Values from experiment

formula, source, unit cell
H3CO3 (P21/c), experimental, 8.83 Å³ per atom
MnS (Fm-3m), experimental, "a = 5.24 Å, 17.98 Å³ per atom"